Laboratory data

- Te2Pd (P-3m1, 300 K): In-plane resistivity at 300 K under 2.49 GPa of hydrostatic pressure, as an approximate percentage of its ambient-pressure value; below 100 means pressure lowers the resistivity: value (measured) 80 %
- Cu (Fm-3m): Change of the second-to-third interlayer spacing at the Cu(100) surface, relative to the bulk spacing (positive is an expansion): value (measured) 1.7 %
- W (Im-3m, surface, (110) face, bcc): clean W(110), change of first interlayer spacing d12: value (measured) -3.1 %